Tl2In2SeS3
Band-gap energy: 2.19 eV

sodium tetrathiostannate (Na4SnS4)
Band-gap energy: 3.25 eV

SrScCuS3
Band-gap energy: 2.24 eV

Cu3NbS3.2Se0.8
Band-gap energy: 2.43 eV